| Material | Energy gap (eV) |
|---|---|
| Cu2CdGeS1.6Se2.4 | 1.61 |
| Rb2Ag2GeSe4 | 1.83 |
| ZnGeGaN3 | 3.03 |
| Ag2GeTe3 | 0.25 |
| BaHgGeSe4 | 2.49 |
| Tl4GeS4 | 2.1 |
| Y2AlGe3 | 0 |
| Li2GeO3 | 6.0 |
| CsSn0.28Ge0.72Br3 | 2.3 |
| MgGeP2 | 2.0 |